Reported measurements

K3LuSi2O7 (P63/mmc) by measurement -> unit cell a = 5.712 Å, c = 13.888 Å, 15.09 Å³ per atom
Cd0.8Zn0.2S (P63mc) by measurement -> unit cell a = 4.09 Å, c = 6.7 Å
NaMnO4 (P21/c) by measurement -> unit cell a = 5.73 Å
LiAlO2 (Pna21) by measurement -> unit cell a = 5.28 Å, b = 6.3 Å, c = 4.9 Å